CsBi4Te6 possesses a band gap of 0.1 eV.

Take the band gap of Cs3Bi2Br4.48Cl4.52 to be approximately 2.78 eV.

BiI0.3Br0.7 is a narrow-gap material. Its band gap is 0.2 eV.

For Bi2MoO6, the band gap is 2.7 eV.